{"formula": "PbC6O9N6H12 (P-1, 110 K)", "source": "experimental", "unit cell": "9.94 Å³ per atom"}